The valence and conduction bands of RbCu2VS4 are separated by 1.45 eV.

The gap of rubidium metavanadate is 3.1 eV.